How wide is the band gap in Na2La2Ti3O10? It's around 3.5 eV. Another example is Ba2ZrTiO6, with a band gap of about 3.3 eV. Ti3GeC2 has a band gap of 0 eV. It is a metal. BaTiSe3 has a band gap of about 0.2 eV.